Measured properties

Experiment gives GaP (F-43m, elastic) a Debye temperature of 443.8 K.